Table 9. Energy gap of some solids
Material	E_g (eV)
palladium monotelluride	0
Cr₂Ge₂Te₆	0.6
Zn₂Te₃O₈	3.75
Ba₃Ge₂O₄Te₃	2.08
Ge₈Sb₂Te₁₁	0.58
rubidium hexaiodotellurate(IV) (Rb₂TeI₆)	1.43